Forbidden gap
- ErMo6Se8: 0 eV
- CsZnErTe3: 2.12 eV
- ErAgGe: 0 eV
- CdEr2S4: 1.8 eV
- Lu0.5Er0.5VO4: 3.68 eV
- MgEr2S4: 2.38 eV
- SrEr2S4: 3.54 eV
- Er2Fe3Si5: 0 eV
- Ba1.9Eu0.1MgSi2O7: 6.89 eV
- EuAu5: 0 eV